What is the band gap of TiSi₂? It has none, as it is a metal. What is the band gap of SiZr₃? It has none, as it is a metal. MgSiP₂ is characterized by a band gap of around 2.03 eV. What is the band gap of Co₂MnSi? It has none, as it is a metal. MgPtSi is a metallic conductor, and has no band gap. CaAl₂Si₂ is a metal ($E_g$ = 0 eV). The valence and conduction bands of Ce₃Br(SiS₄)₂ are separated by 2.82 eV. Ag₂SrSiS₄ is known to have a band gap of 2.08 eV. Another example is Si, with a band gap of 1.12 eV. Consider Bi₁₂SiO₂₀, which has a band gap of around 3.25 eV.